AuSb₂ is metallic, so its bandgap is 0 eV.

Cs₄CuSb₂Cl₁₂ has a 1.0 eV bandgap.

The bandgap of Na₂CuSbS₃ (1.8 eV) is narrower than that of Rb₇Sb₃Cl₁₆ (3.27 eV).